Sc
Band gap: 0 eV

ScB2
Band gap: 0 eV

CeScO3
Band gap: 2.91 eV

Ba3Sc2Ag2Se2O5
Band gap: 2.58 eV

ScVO4
Band gap: 3.49 eV

ScAu
Band gap: 0 eV

BaScCuS3
Band gap: 2.06 eV

Ru2Sc
Band gap: 0 eV

NaAsSe2
Band gap: 1.87 eV

SbSeI
Band gap: 1.7 eV